Nb2CCl2 has a forbidden gap of 0 eV. It is a metal.

The forbidden gap of IrNb is 0 eV, as it is metallic.

Another example is CsCa2Nb3O10, with a forbidden gap of approximately 3.65 eV.

Pb3Nb2O8 is a semiconductor. Its forbidden gap is 2.72 eV.

Consider LiNbO3, which has a forbidden gap of 4.0 eV.

Nb3Sn2 is a metal (E_g = 0 eV).